With a band gap of approximately 1.16 eV, Cd₃In₂Te₆ is a semiconductor.

Indium monotelluride (InTe) is known to have a band gap of about 0.22 eV.

The valence and conduction bands of MnZnTe₂ are separated by 2.0 eV.

Consider Bi1.1Sb0.9Te2S, which has a band gap of 0.36 eV.